{"formula": "PbSO4 (Pnma, powder)", "source": "measured", "unit cell": "a = 8.48 Å"}
{"formula": "Ti0.98V0.02O2 (C2/m, nanostructure)", "source": "measured", "unit cell": "a = 12.301 Å, b = 3.786 Å, c = 6.565 Å"}
{"formula": "VSe2 (P-3m1, 1T)", "source": "measured", "unit cell": "c = 6.11 Å"}
{"formula": "CsFe2As2 (I4/mmm)", "source": "measured", "unit cell": "a = 3.894 Å"}
{"formula": "C4H5ON4 (P21/c, 173 K)", "source": "measured", "unit cell": "9.57 Å³ per atom"}
{"formula": "NbBi4ClO8 (Pna21)", "source": "measured", "unit cell": "a = 28.75 Å, b = 5.496 Å, c = 5.493 Å, 15.50 Å³ per atom"}
{"formula": "Ba2Cd(BO3)2 (C2/m)", "source": "measured", "unit cell": "c = 6.524 Å"}
{"formula": "Rb2B3SbO8 (P21/c, 293 K)", "source": "measured", "unit cell": "13.16 Å³ per atom"}
{"formula": "Tl2SeO4 (Pnma, 291 K)", "source": "measured", "unit cell": "a = 7.927 Å, b = 6.086 Å, c = 10.934 Å, 18.84 Å³ per atom"}
{"formula": "Rb3NaV4H2O13 (Pnma, 150 K)", "source": "measured", "unit cell": "a = 11.161 Å, b = 8.305 Å, c = 15.818 Å, 15.94 Å³ per atom"}
{"formula": "TiHfZrNbV (Im-3m, BCC solid solution)", "source": "measured", "unit cell": "a = 3.362 Å"}
{"formula": "H2O (I41/amd)", "source": "measured", "unit cell": "a = 4.678 Å, c = 6.803 Å, 6.20 Å³ per atom"}
{"formula": "SrFBiS2 (P4/nmm, powder, tetragonal LaOBiS2-type)", "source": "measured", "unit cell": "a = 4.084 Å, c = 13.798 Å"}
{"formula": "Cu3Sb0.96Sn0.04Se4 (I-42m, 98.3% dense)", "source": "measured", "unit cell": "a = 5.651 Å, c = 11.248 Å"}
{"formula": "Zr6NiSb2 (P-62m, polycrystal)", "source": "measured", "unit cell": "a = 7.733 Å, c = 3.68 Å"}
{"formula": "Tl2CdSiSe4 (I-42m, polycrystal)", "source": "measured", "unit cell": "a = 8.02 Å, c = 6.646 Å"}
{"formula": "KPH3O4F (P21/c, 292 K)", "source": "measured", "unit cell": "11.53 Å³ per atom"}
{"formula": "Sr2PdO3 (Immm)", "source": "measured", "unit cell": "a = 3.544 Å, b = 3.97 Å, c = 12.84 Å, 15.05 Å³ per atom"}
{"formula": "Y2Al9Co3 (Cmcm)", "source": "measured", "unit cell": "a = 12.74 Å, b = 7.463 Å, c = 9.321 Å, 15.83 Å³ per atom"}
{"formula": "Yb2O3 (Ia-3, powder)", "source": "measured", "unit cell": "a = 10.433 Å"}
{"formula": "BaNi2As2O8 (R-3)", "source": "measured", "unit cell": "a = 4.945 Å, c = 23.61 Å, 12.82 Å³ per atom"}
{"formula": "Ba0.45Cs0.55Fe2Se3 (Cmcm, 300 K)", "source": "measured", "unit cell": "a = 9.408 Å, b = 11.834 Å, c = 5.641 Å"}
{"formula": "Sc3PbB (Pm-3m)", "source": "measured", "unit cell": "a = 4.622 Å"}
{"formula": "SrV2TeO8 (P-1, 293 K)", "source": "measured", "unit cell": "14.86 Å³ per atom"}